The band gap is 3.5 eV in KCa2Nb3O10, against 1.4 eV in Ca3Cu2O4Cl2.

ZrO2 has a wider band gap (5.8 eV) than NdVO4 (zircon) (3.72 eV).

It takes approximately 3.12 eV to lift an electron across the band gap of Ti0.9532V0.0468O2.

CuRhO2 ($E_g$ = 1.9 eV) is a semiconductor.

How wide is the band gap in Sr2Sb2Se3O2? It's approximately 1.72 eV.

Y2O2Bi is a metallic conductor, and has no band gap.

The band gap of ZnSb2O6 is around 3.38 eV.

The conduction band of KZn2BO3Cl2 lies 6.39 eV above its valence band.